| Material | Eg (eV) |
|---|---|
| Tb | 0 |
| TbMn2O5 | 1.4 |
| TbV2BiO8 | 2.62 |
| Mo3Tc | 0 |
| InTe | 0.22 |
| Cd0.9432Zn0.0568Te | 1.55 |